## MgTiO3 (R-3, powder, 295 K): Pressure slope of the Raman mode at 224 cm-1 (Mg translation, assigned Eg by the authors), linear fit from 0 to 12 GPa; positive means the frequency rises on compression
Measured results
value: 1.587 cm-1/GPa

## TiS3 (P21/m, monoclinic): II-Ag internal mode (298 cm-1), first listed split component
Measured results
value: 1.82 cm-1/GPa

## Sb2S3 (Pnma, powder, 300 K): Linear coefficient, at zero pressure, of the 108 cm-1 B1g Raman mode's frequency under hydrostatic pressure (not uniaxial stress); positive means stiffening on compression
Measured results
value: 2.2 cm-1/GPa

## GaN (P63mc): Hydrostatic pressure coefficient of the zone-centre A1(LO) phonon frequency of wurtzite GaN (positive: stiffens under compression)
Measured results
value: 4.4 cm-1/GPa

## Al2O3 (R-3c, powder, corundum): A1g at 418.5 cm-1
Measured results
value: 1.703 cm-1/GPa

## La2Zr2O7 (Fd-3m, powder): Pressure slope of the Raman mode at 298.2 cm-1 (assigned Eg) below about 5 GPa at room temperature; positive means the frequency rises with pressure; uncertainty 0.1
Measured results
value: 3 cm-1/GPa

## BP (F-43m, zinc blende): LO at Gamma, earlier measurement in methanol-ethanol medium
Measured results
value: 4.89 cm-1/GPa

## CeSiO4 (I41/amd, powder, zircon, 300 K): SiO4 internal mode nu3 (third table column)
Measured results
value: 4.8 cm-1/GPa

## Cd(GaS2)2 (I-4): Zero-pressure slope dω/dP of the highest B(LO) Raman mode (392 cm-1) under hydrostatic pressure (positive: frequency rises on compression)
Measured results
value: 5.2 cm-1/GPa

## ZnO (P63mc, wurtzite, 300 K): E1(LO), linear coefficient up to 5.5 GPa
Measured results
value: 4.55 cm-1/GPa

## Sb2Te3 (R-3m): Pressure coefficient dω/dP of the upper A1g Raman mode (165.0 cm-1, the highest mode) under hydrostatic pressure, linear fit from ambient pressure to about 3.5 GPa at room temperature; positive means the mode stiffens
Measured results
value: 3 cm-1/GPa

## HfS2 (P-3m1, 295 K): Linear pressure coefficient of the Eg Raman mode (266.1 cm-1 at zero pressure) of bulk 1T-HfS2 on compression of the low-pressure phase at room temperature (positive = stiffens)
Measured results
value: 2.14 cm-1/GPa

## CdAl2S4 (I-4): Linear pressure coefficient dω/dP at zero pressure (quadratic fit) of the E Raman mode at 92 cm-1; positive means it stiffens under hydrostatic compression
Measured results
value: 0.99 cm-1/GPa

## La2O3 (P-3m1): Linear pressure coefficient dω/dP of the high-frequency A1g Raman mode (408 cm-1 at zero pressure) of A-type La2O3; positive means the mode stiffens under compression
Measured results
value: 1.47 cm-1/GPa

## C10H8 (P21/c, 295 K): Pressure coefficient dν/dP of the intramolecular Raman mode at 763.6 cm-1 (ambient); positive = stiffens under hydrostatic pressure
Measured results
value: 5 cm-1/GPa

## AlN (P63mc, film): Change in the E2(high) Raman frequency of AlN per GPa of biaxial stress in the (0001) plane, tensile stress positive; a negative value means that tension softens the mode
Measured results
value: -3.8 cm-1/GPa

## La2(WO4)3 (C2/c, powder, alpha, modulated scheelite-type, 300 K): isolated mode at 541 cm-1, Ag and/or Bg
Measured results
value: -1 cm-1/GPa

## TiO2 (P42/mnm, doped, rutile, 10 K): splitting of the O-D stretch of interstitial D+ between sites 1 and 2 per uniaxial stress along [100]
Measured results
value: 35 cm-1/GPa